Experimental results

| composition | value [times (ratio, 8 nm film to 64 nm film)], lab-measured |
|---|---|
| Mn2Sb (P4/nmm, film, 10 K): Out-of-plane saturation magnetization at 10 K rises about 10-fold as c-axis-oriented epitaxial Mn2Sb films on SrTiO3(001) are thinned from 64 nm to 8 nm (ratio of thin to thick; above 1 means a larger moment when thinner). The authors attribute it to interfacial strain; a 24 nm film has a canted antiferromagnetic ground state, unlike the ferrimagnetic bulk | 10 |